BaCrO4 has a wider band gap (2.63 eV) than Tb4Ti(SeO)4 (0.33 eV).